[experimental] Ni (Fm-3m): Approximate critical Cu fraction y in fcc Ni(1-y)Cu(y) at which the ferromagnetic Curie temperature, falling as Cu is added, reaches zero: value = 0.54 Cu atomic fraction